Table 4. Bandgap of some solids
Material	E_g (eV)
ThSi₂	0
ThOs₃B₂	0
Rh₃Th₇	0
ThBe₁₃	0
Ir₃Th	0
ThGa₄Co	0